What is the bandgap of Rb? It has none, as it is a metal.

The bandgap of RbCuZrSe3 is 0.95 eV.